Laboratory data

## C2H8N2 (P21/c, 296 K): Monoclinic angle beta of 1,2-diaminoethane phase I-alpha (P21/c, Z=2, the form that also freezes at ambient pressure) under 0.15 GPa at 296 K
Measured results
value: 115.2 degrees

## Mo3S4 (R-3): Rhombohedral cell angle (the value itself, not a change) of Mo6S6Br2, which is Mo6S8 with one S atom in four replaced by Br; R-3 in rhombohedral axes, edge 6.503 A
Measured results
value: 94.43 degrees

## Te2Mo (P21/m, 300 K): Monoclinic angle beta (the angle itself, not a change) of 1T' MoTe2 with 9% of the Mo replaced by W, at 300 K
Measured results
value: 93.795 degrees

## K2SnCl6 (Fm-3m, powder, P21/n setting, 40 K): Monoclinic angle beta of K2SnCl6 at 40 K in the P21/n setting of P21/c (90 degrees in cubic Fm-3m)
Measured results
value: 90.341 degrees

## ZrCu (Pm-3m): Monoclinic angle beta of the Cm martensite formed by quenching CsCl-type CuZr (the corresponding angle is 90 degrees in the cubic parent)
Measured results
value: 105.1 degrees

## Ce (Fm-3m): Monoclinic angle beta of C2/m alpha''-Ce (four-atom cell) at 8.3 GPa and room temperature
Measured results
value: 113.1 degrees

## CdS (P63mc, (11-20) face): Relaxation of the clean (11-20) cleavage surface of a bulk wurtzite CdS crystal: angle by which the top-layer Cd-S-Cd and S-Cd-S triplets rotate, with bond lengths conserved, away from the unrelaxed surface (0 degrees)
Measured results
value: 30 degrees

## Y2Si2O7 (C2/m): Monoclinic cell angle of Y2Si2O7 in the zeta form (P21/m, two formula units per cell) instead of the C2/m beta form; the absolute value in the P21/m cell, not a difference
Measured results
value: 108.63 degrees